Band gap
- U₃Si: 0 eV
- Be₂SiO₄: 8.5 eV